The bandgap in SrSe amounts to 3.81 eV.

CuCrSnSe₄ has a 0.5 eV bandgap.

Cs₂MgSn₃Se₈ is characterized by a bandgap of 1.92 eV.

GaS0.37Se0.63 has a 2.24 eV bandgap.

La₂SnSe₅ is a semiconductor whose bandgap is approximately 1.65 eV.

GaSe's bandgap is 2.05 eV.

Cs₂CdSn₃Se₈ (Eg = 2.16 eV) is a semiconductor.

Ti₃Se₄ is a metal, with no bandgap.

HoMo₆Se₈ is a metallic conductor, and has no bandgap.

TiSe₂ has a 0.08 eV bandgap.